GaSe0.7Te0.3 ($E_g$ = 1.79 eV) is a semiconductor.

For LiGa2Rh, the band gap is zero.

The band gap in KGaGeSe4 amounts to 2.32 eV.

Zn0.24Ga0.76N0.76O0.24 has a band gap of 2.78 eV.

For Ga2Se3 (sphalerite), $E_g$ = 1.98 eV.

The accepted value for the band gap of Ga(IO3)3 is around 3.94 eV.